compound	unit cell (measured)
SrMo0.91Co0.09O4 (I41/a)	a = 5.377 Å, c = 12.041 Å
Dy3Se4O12F (P63mc)	a = 10.36 Å, c = 6.865 Å, 15.95 Å³ per atom
Pr6S4N3Cl (Pnma, 293 K)	a = 11.399 Å, b = 4.024 Å, c = 26.999 Å, 22.11 Å³ per atom
Rb2Li2GeO4 (P-1, powder)	a = 5.606 Å
C6H15P2O10N3 (P21, 120 K)	9.22 Å³ per atom
La0.95Ce0.05Br1.5I1.5 (Cmcm, 295 K)	a = 4.33 Å, b = 13.561 Å, c = 9.698 Å
VReO4 (P42/mnm)	a = 4.636 Å
C6H15O4N (P-3, 300 K)	a = 8.24 Å, c = 6.757 Å, 7.64 Å³ per atom
K2HoPWO8 (Ibca, 293 K)	a = 6.882 Å, b = 12.149 Å, c = 19.695 Å, 15.83 Å³ per atom
Sr2ReNiO6 (I4/m)	a = 5.545 Å, c = 7.918 Å, 12.17 Å³ per atom
Yb2CrFeO6 (Pnma, 4 K)	a = 5.533 Å, b = 7.512 Å, c = 5.208 Å
V0.2Ti0.8O2 (P42/mnm)	a = 4.58 Å